Nickelous oxide (NiO) is a wide-gap material whose forbidden gap is 3.85 eV.

For nickel, the forbidden gap is zero.